composition & method & value [bar/K] \\
\hline
Al (Fm-3m): Slope dP/dTm of the melting curve of aluminium as measured by Gonikberg and co-workers (1957): pressure needed to raise the melting point by 1 K (positive: the melting point rises with pressure) & experiment & 158.7 \\